CdSnSCl2 has a 2.87 eV band gap. Rb2SnBr3Cl3 is a wide-gap material whose band gap is 3.14 eV. The conduction band of Ce3Cl(SiS4)2 lies 2.77 eV above its valence band. The band gap of La3Se4Cl is around 1.75 eV.